What is the band gap of CeCd₃P₃? It is about 0.75 eV. CeCoIn₅ has a band gap of 0 eV. It is a metal. CeAuSb₂ has no band gap: it is a metal. K₄Ce₂Ta₁₀O₃₀ has a wider band gap (2.3 eV) than CeErS₃ (1.3 eV). What is the band gap of CeIr₂? It has none, as it is a metal. Cerium monoantimonide (CeSb) is a metallic conductor, and has no band gap. CePt₃Si is a metallic conductor, and has no band gap. Cerium metal is metallic, so its band gap is 0 eV. What is the band gap of CeRh₃B₂? It has none, as it is a metal.